BaCrO4 is a semiconductor. Its band gap is 2.63 eV.

The band gap in Pr0.5Sr0.5MnO3 amounts to 0.3 eV.

YMn2O5 ($E_g$ = 1.21 eV) is a semiconductor.

For ZnS0.7O0.3, $E_g$ = 3.1 eV.